Band gap
- Y₃GaS₆: 2.88 eV
- BaAl₂S₄: 4.1 eV
- YS: 0 eV
- Cu₂CdSnS₄: 1.38 eV
- Sr₃Sc₂Cu₂S₂O₅: 3.14 eV
- PdSSe: 0.65 eV